Tl₂Sn(AsSe₃)₂
Energy gap: 1.08 eV

CuIn2Se3.5
Energy gap: 1.22 eV

germanium(II) selenide
Energy gap: 1.16 eV

Cs₂Ga₂Se₅
Energy gap: 2.08 eV

CsCe₂CuSe₄
Energy gap: 1.55 eV

NaSbSe₂
Energy gap: 1.3 eV

bismuth selenide bromide
Energy gap: 1.5 eV

cadmium selenide (CdSe)
Energy gap: 1.74 eV

Cs₂HgSe₂
Energy gap: 2.9 eV

Ba₂GdInSe₅
Energy gap: 2.24 eV